The conduction band of Ba2CoWO6 lies about 2.46 eV above its valence band.

Take the bandgap of YMnO3 to be around 1.28 eV.

For OV3Zr3, the bandgap is zero.

What is the bandgap of BaNb2O6? It is 3.77 eV.

HoNbO4 (Eg = 4.93 eV) is a wide-gap material.

For YAl3(BO3)4, Eg = 7.5 eV.